For EuZn2Sb2, $E_g$ = 0.45 eV. $E_g$(Zn3Pb3TeV2O14) = 3.68 eV. Zn0.92Cd0.08Se exhibits an energy gap of 2.61 eV. BiZn2VO6 is a semiconductor. Its energy gap is about 2.4 eV. ZrCo2Zn20 is metallic, so its energy gap is 0 eV. Consider Na6ZnS4, which has an energy gap of 3.47 eV.